It takes about 2.5 eV to lift an electron across the band gap of Y4Si3S12. Ba8Si46 is a metal ($E_g$ = 0 eV). Sr3MgSi2O8 possesses a band gap of 5.96 eV. Lu2SiO5 is characterized by a band gap of 6.6 eV. BaSi2 is a semiconductor. Its band gap is 1.3 eV. The valence and conduction bands of SrMg3SiN4 are separated by around 3.9 eV.